GaSe is known to have a bandgap of approximately 2.05 eV. It takes approximately 1.56 eV to lift an electron across the bandgap of PrLuSe3. Consider ZrSe2, which has a bandgap of approximately 1.2 eV. The bandgap of SnS0.8Se1.2 (1.53 eV) is narrower than that of Nd4Se3O4 (1.87 eV). It takes around 1.9 eV to lift an electron across the bandgap of Sm4Se3O4.